Table 1. Gap of some solids
Material	Eg (eV)
Ga2Se0.3Te2.7	1.15
Sr2GaO3CuSe	1.86
Gd3Ga3Al2O12	5.96
MnGa2Se4	2.5
GaAs0.4P0.6	2.1
Zn0.76Ga0.24N0.24O0.76	2.83
Ga0.995B0.005Se	1.96
LiGaSe2	3.57
HgGa2Se4	1.95
YGa2	0